MgTa2O6 is characterized by a gap of about 4.28 eV.

The gap of MgGeO3 is 5.68 eV.

Eg(LiVCuO4) = 2.15 eV.

The gap of Ba3Fe2O5Cu2S2 is 1.03 eV.

Tb4O4Se3 is a semiconductor. Its gap is about 1.38 eV.

The accepted value for the gap of Tl2O3 is 1.4 eV.